| compound | unit cell, experimental |
|---|---|
| MoO3 (Pnma) | a = 13.86 Å, b = 3.697 Å, c = 3.962 Å, 12.69 Å³ per atom |
| SrRh2As2 (P21/c, monoclinic alpha phase, 300 K) | a = 4.212 Å, b = 11.056 Å, c = 8.43 Å |